The forbidden gap is 3.1 eV in NaVO3, against 2.36 eV in Na2ZnGe2Se6.